Values from experiment

By experiment, one obtains for Na2MgAlF7 (Imm2, 133 K) a unit cell of a = 7.05 Å, b = 9.979 Å, c = 7.297 Å, 11.67 Å³ per atom. By experiment, one obtains for H3C2S2O (P-1, 123 K) a unit cell of 13.15 Å³ per atom. By experiment, one obtains for Sr2LiAlGe2 (Cmce, Na2LiAlP2 type, orthorhombic, Cmce setting, 200 K) a unit cell of a = 12.616 Å, b = 14.574 Å, c = 6.313 Å. Measurements on Fe0.92Cr2S4 (Fd-3m) yield a unit cell of a = 9.992 Å. Measurements on C48H76N2O6 (P-1, 166 K) yield a unit cell of a = 5.356 Å, b = 10.762 Å, c = 19.563 Å. Measurements on La0.3Gd0.7 (R-3m, 9-layer polytype) yield a unit cell of a = 3.662 Å, c = 26.471 Å. By experiment, one obtains for Li6PS5I (F-43m, powder, cubic argyrodite, 300 K) a unit cell of a = 10.145 Å. By experiment, one obtains for Sb4Cl2O5 (P21/c, 293 K) a unit cell of 19.51 Å³ per atom.